With a gap of around 1.9 eV, SrCdGeSe₄ is a semiconductor.

The valence and conduction bands of YVSe₂O₈ are separated by 2.7 eV.

UAsSe is a metal (Eg = 0 eV).

The valence and conduction bands of Eu₄O₄Se₃ are separated by about 1.26 eV.